| compound | value [at.% Ti], experimental |
|---|---|
| Ta2Co (I4/mcm, polycrystal, 1273 K): Solubility limit of Ti in Ta2Co at 1000 °C (Ti replacing Ta), as a percentage of all atoms: the Ti content of the Ta2Co phase (55.6 at.% Ta) in equilibrium with CoTi and bcc (Ti,Ta). A phase boundary, not an enthalpy | 9.8 |